Nb5Ga3 has a band gap of 0 eV. It is a metal.

With a band gap of about 1.3 eV, CuNbN2 is a semiconductor.

The band gap of NbNi2Al is 0 eV, as it is metallic.

NbBe2 is a metallic conductor, and has no band gap.

Ag2Nb4O11 is characterized by a band gap of 3.1 eV.

How wide is the band gap in Hg2Nb2O7? It's around 1.8 eV.